Band gap
- UAsSe: 0 eV
- As: 0.3 eV
- In0.7Ga0.3As: 0.58 eV
- CdAs2: 1.0 eV
- RhAsS: 1.2 eV
- NaAsSe2: 1.87 eV